compound	elastic constant C12 (lab-measured) [GPa]
MgZn2 (P63/mmc)	45.5
CaCO3 (R-3c)	57.9
LiI (Fm-3m, 300 K)	14
Ag0.96Au0.04 (Fm-3m)	92.8
LiTaO3 (R3c, 296 K)	46.43
GeO2 (P42/mnm)	188.2